Reported measurements

- SmTiGe (I4/mmm): unit cell (experimental) a = 4.079 Å, c = 15.502 Å, 21.49 Å³ per atom